Table 4. Gap of some solids
Material	E_g (eV)
Cs3Bi1.34Sb0.66Br9	2.49
cesium hexabromotellurate(IV) (Cs2TeBr6)	2.2
cesium hexabromopalladate (Cs2PdBr6)	1.6
CsPbBr2.4Cl0.6	2.41
Cs3Bi1.6Sb0.4Br9	2.52
KPb2Br5	4.12
cadmium bromide (CdBr2)	4.5
CsSn0.66Ge0.34Br3	1.9
antimony selenobromide (SbSeBr)	1.84
BiOBr0.875I0.125	2.0